The valence and conduction bands of osmium diphosphide (OsP₂) are separated by 1.2 eV.

Take the band gap of Na₆Pb₃(PS₄)₄ to be about 2.7 eV.

P (black) is a narrow-gap material whose band gap is approximately 0.3 eV.

Sodium tetrathiophosphate (Na₃PS₄)'s band gap is 4.05 eV.

LaCd₃P₃'s band gap is approximately 0.73 eV.

Eu(CdP)₂ is known to have a band gap of around 1.23 eV.